| Crystal | $E_g$ (eV) |
|---|---|
| In3GaAs4 | 0.57 |
| Ga2.25As0.75Se2.25 | 1.7 |
| BaGa2SiSe6 | 2.88 |
| cadmium gallium sulfide | 3.44 |